How wide is the band gap in lutetium orthovanadate (LuVO4)? It's approximately 3.8 eV. Li2ZnGeSe4 is a semiconductor with a band gap of approximately 2.5 eV. Lithium magnesium nitride (LiMgN) has a 3.3 eV band gap. K0.8Ti1.73Li0.27O4 is a wide-gap material whose band gap is 3.79 eV. The conduction band of Li0.8Zn0.2Ge1.8Ga0.2N3 lies 3.54 eV above its valence band. It takes about 0.4 eV to lift an electron across the band gap of LiMgBi. Barium lithium fluoride's band gap is 9.8 eV. Consider lithium chloride, which has a band gap of approximately 9.4 eV. Lithium tantalate is a wide-gap material. Its band gap is around 4.7 eV. Li2MgSnSe4 has a 2.62 eV band gap.